Table 3. Forbidden gap of some solids
Material	E_g (eV)
Cu2BaSnSe4	1.72
RbPbPSe4	2.07
Pb0.975Na0.025Se0.5S0.25Te0.25	0.28
CsCdYSe3	2.54
CuSbPbS1.5Se1.5	1.06
GeS0.46Se0.54	1.36
Ag0.5Ga0.5Ge0.5Se2	1.86
SnS1.25Se0.75	1.71
Cu3AsSe4 (I-42m)	0.88
Cu2Se	1.2